Some typical values of the band-gap energy are 0 eV for CaPd2Ge2, 1.6 eV for Ca2ZnN2, 0.9 eV for Ca2Si and 0.46 eV for Ca2Pb.